ZnCd₂Se₃'s band gap is about 1.99 eV.

What is the band gap of Zn0.51Mn0.49Ga2Se4? It is about 2.38 eV.

The conduction band of zinc silicon phosphide (ZnSiP₂) lies about 2.1 eV above its valence band.

Zn₄In₂S₇ is known to have a band gap of 2.79 eV.